The bandgap is 0 eV for Co₃Sn₂S₂, 0 eV for PuCoGa₅, 0.43 eV for cobalt triphosphide (CoP₃), 1.46 eV for Co(SiP)₃, 0 eV for U₃Sb₄Co₃, 0 eV for Zr₂Co, 0 eV for Mn₂CoGa, 0.69 eV for cobalt sulfoantimonide, 0.34 eV for cobalt diphosphide and 0 eV for CoSc.